The accepted value for the band gap of CuIn₅Se₈ is around 1.32 eV. The band gap of Cu0.68Ag0.3InTe2 (0.9 eV) is narrower than that of CuNbN₂ (1.3 eV). The band gap is 2.58 eV in YCuOSe, against 2.15 eV in LiVCuO₄. C₁₆H₂₄Br₂Cl₂CuN₂ is characterized by a band gap of 2.09 eV.